The conduction band of Ag8SnSe6 lies 0.82 eV above its valence band. Ag5Zn8 is a metal (Eg = 0 eV). The conduction band of Ag3AsS3 lies around 2.0 eV above its valence band. The band gap of Ag2GeTe3 is around 0.25 eV. Eg(CsAgCdS2) = 2.42 eV. Another example is Ag3AsO4, with a band gap of 1.55 eV.